E_g(SnS0.3Se0.7) = 0.91 eV.

Pb0.83Sn0.17Se exhibits a forbidden gap of 0.11 eV.

The conduction band of cesium tin trichloride lies 2.8 eV above its valence band.

Another example is Cu2ZnSn0.8Si0.2Se4, with a forbidden gap of 1.3 eV.

For ScV₆Sn₆, the forbidden gap is zero.

Going from InTlSnS₄ to BiSnSbO₆, the forbidden gap rises from 1.8 eV to 2.83 eV.

The valence and conduction bands of AlSnBO₄ are separated by 3.73 eV.

ErPd₂Sn is a metal, with no forbidden gap.

Take the forbidden gap of K₃AgSn₃Se₈ to be around 1.8 eV.